Experimental results

CoNb2O6 (Pbcn, doubling the 5.7 Å axis, at low temperature) by measurement -> magnetic order antiferromagnetic
Cu2OSeO3 (P213, cubic) by measurement -> magnetic order ferrimagnetic
Ce2CoIn8 (P4/mmm, paramagnetic down to its superconducting transition at 0.4 K) by measurement -> magnetic order none
NaMnO2 (Pmmn, in a spatially modulated proper screw, at 5 K, by neutron diffraction, on a powder) by measurement -> magnetic order antiferromagnetic
Mn2SnS4 (Cmmm, with weak ferromagnetism below 53 K, by magnetic measurements) by measurement -> magnetic order antiferromagnetic
Cu2GeO4 (I41/amd, with spins up-up-down-down along each chain, at 2 K, by neutron diffraction, on a powder) by measurement -> magnetic order antiferromagnetic
CoGdSi (P4/nmm, of the Gd moments, by magnetic susceptibility, on a powder, at low temperature, for Gd) by measurement -> magnetic order antiferromagnetic
CePtSi (I41md, down to 0.07 K, from resistivity, susceptibility and heat capacity, on a polycrystal) by measurement -> magnetic order none